What is the band gap of AlBMo? It has none, as it is a metal. Al₂Cu is a metal, with no band gap.